Some typical values of the forbidden gap are 0 eV for Fe2P, 0 eV for Fe3Se4, 2.3 eV for NaFe(WO4)2, 0 eV for PrFe4As12, 0.25 eV for FePS, 0.22 eV for Hf3Fe(CuS4)2, 0 eV for YFe2Ge2, 0 eV for FePd3, 2.46 eV for Fe1.4Ga0.6O3 and 1.95 eV for K2FeGe3Se8.